Experiments find that Rb3YF6 (I4/mmm) has a unit cell of a = 6.55 Å, c = 9.4 Å, 20.16 Å³ per atom.